Experimental results

- KEuPdO3 (C2/m, 294 K): unit cell (measured) 15.1 Å³ per atom
- Zr3.2Sn0.8 (Pm-3n): unit cell (measured) a = 5.65 Å
- CaMn2P2 (P-3m1): unit cell (measured) a = 4.1 Å, c = 6.85 Å
- Lu3Co29Si4B10 (P4/nmm): unit cell (measured) a = 11.16 Å, c = 7.84 Å, 10.6 Å³ per atom
- NaAlSi2O6 (C2/c, 106 K): unit cell (measured) 10.0 Å³ per atom
- Bi2PbS4 (Pnma): unit cell (measured) a = 11.8 Å, b = 4.08 Å, c = 14.57 Å, 25.0 Å³ per atom
- V15Fe (Im-3m): unit cell (measured) a = 3.01 Å
- Ti9O17 (P-1): unit cell (measured) 10.5 Å³ per atom
- Na2CoGeO4 (Pc): unit cell (measured) 13.4 Å³ per atom
- NdAlGe (I41md, tetragonal LaPtSi type, 4.8 K): unit cell (measured) a = 4.22 Å, c = 14.62 Å
- Nd2O3 (P-3m1, powder): unit cell (measured) a = 3.82 Å, c = 5.98 Å
- CuH8C12I2N2O4 (P21/c, 293 K): unit cell (measured) 13.7 Å³ per atom